| Compound | $E_g$ (eV) |
|---|---|
| Li0.016Ni0.984O | 3.85 |
| Li0.062Ni0.938O | 3.89 |
| LaNiAsO | 0 |
| Ni(CN)2 | 2.0 |
| Ni3V2O8 | 2.29 |
| LaNiSi | 0 |
| KNiF3 | 6.2 |
| TlNi2Se2 | 0 |
| CdCNi3 | 0 |
| NpRh3 | 0 |